Table 5. Band gap of some solids
Material	E_g (eV)
C₂₂H₂₂N₂O₂S₂	2.73
V₆O₁₃	0.12
SrTa₂O₆ (orthorhombic)	4.4
Cr₃Os	0